For BaLa4Ti4O15, E_g = 3.85 eV.

La3Ge2S8I is a wide-gap material. Its forbidden gap is 3.1 eV.